AgLu(MoO4)2
Band gap: 3.08 eV

Lu2Si2O7
Band gap: 7.15 eV

La3LuSe6
Band gap: 1.26 eV

LuCoC2
Band gap: 0 eV

HgMg2
Band gap: 0 eV

MgAl2S4
Band gap: 4.14 eV